MgTi2(PO5)2
Energy gap: 3.37 eV

CaPt3P
Energy gap: 0 eV